Forbidden gap
- La₂MnNiO₆: 1.4 eV
- Ba2MnO2Ag1.86Se2: 1.18 eV
- manganese monoboride (MnB): 0 eV
- Li₃SrMnN₃: 1.11 eV
- NiMn: 0 eV
- Mn₃As₂H₂₆S₈N₁₀: 2.46 eV
- Li₂MnO₃: 2.17 eV
- Mo0.91W0.09Te2: 0.98 eV
- LaMo₆Se₈: 0 eV
- Mo₆S₈: 0 eV